The valence and conduction bands of Te are separated by around 0.33 eV.

The band gap of TiTe2 is 0 eV, as it is metallic.

HfS1.81Te0.19 is a semiconductor with a band gap of about 0.88 eV.

Ca2CdTeO6 is a wide-gap material. Its band gap is 3.9 eV.